Table 1. Gap of some solids
Material	E_g (eV)
LuFeO3	2.06
BaFe2S3	0.16
Ga4Fe3	0
Er2Fe3Si5	0
CeFe9Si4	0
K2Fe4O7	1.44